Values from experiment

C (P63/mmc, few layer, 2 layers, AB-stacked bilayer graphene) was studied experimentally, and its in-plane stiffness equals 684 N/m.